Consider Cd2Os2O7, which has a band gap of about 0.08 eV.

Rb1.56Ni0.78Ti7.22O16 is known to have a band gap of 2.45 eV.